SmSF is a semiconductor whose band gap is around 2.53 eV. W3Si has no band gap: it is a metal. Ce2Re3Si5 is metallic, so its band gap is 0 eV. What is the band gap of PtSi? It has none, as it is a metal. Ca2Si's band gap is 0.9 eV. Another example is Ag2PbSiS4, with a band gap of 1.87 eV. Zr2Si is metallic, so its band gap is 0 eV. UIrSi3 has no band gap: it is a metal. What is the band gap of PrPt3Si? It has none, as it is a metal. What is the band gap of USi3? It has none, as it is a metal.